## AlFe (Pm-3m): Lowest Mn fraction x replacing Al in FeAl1-xMnx at which ferromagnetic order was found, in magnetization measurements from 85 to 300 K on alloys with x = 0.27 to 0.6. Samples with x of 0.35 or more are ferromagnetic; those with x of 0.31 or less are paramagnetic, with negative Curie-Weiss temperatures
Lab-measured results
value: 0.35 Mn atoms per formula unit (x)